The band gap in Pb₇Bi₄Se₁₃ amounts to about 0.29 eV.

What is the band gap of ZnBi₂O₆? It is 1.8 eV.

BiGaTeO₆ is known to have a band gap of 3.49 eV.

For AgBiSeO, Eg = 0.95 eV.